| Material | $E_g$ (eV) |
|---|---|
| Pb2GeS4 | 2.29 |
| UPt2Ge2 | 0 |
| CeCrGe3 | 0 |
| Y6Ge2.5S14 | 1.71 |